When Mg3Sb0.995Bi0.995Te0.01 (P-3m1, elastic) is measured, the Debye temperature is 201 K.

When Bi2Te3 (R-3m, elastic) is measured, the Debye temperature is 165 K.

Researchers measured Hf3Mn(CuS4)2 (Fd-3m, elastic) and found that its Debye temperature is 263.8 K.

When ThMo2Si2C (P4/mmm, polycrystal, calorimetric) is measured, the Debye temperature is 351 K.